AgPbBiTe3
Bandgap: 0.28 eV

Lu2O2Bi
Bandgap: 0 eV

Si3(BiO3)4
Bandgap: 4.35 eV

Cs3Sb1.86Bi0.14Cl9
Bandgap: 2.88 eV

Bi2Te1.5S1.5
Bandgap: 0.2 eV

Bi2ClIO2
Bandgap: 1.86 eV